PdSn is a metal, with no band gap.

Another example is Bi2Pd(SeO3)4, with a band gap of 2.06 eV.

TmSbPd has a band gap of 0.09 eV.

Cs4PbBr6 possesses a band gap of approximately 3.9 eV.